| Compound | Band gap (eV) |
|---|---|
| SnWO4 (α) | 1.7 |
| Zn0.4Mg0.6WO4 | 4.76 |
| CsAl0.33W1.67O6 | 3.5 |
| CsLi0.2W1.8O6 | 3.5 |